YbNi2 is a metal ($E_g$ = 0 eV).

CsNiI3 is a semiconductor whose band gap is 1.47 eV.

CaNi3 is a metal, with no band gap.

NbNi2Al is a metal ($E_g$ = 0 eV).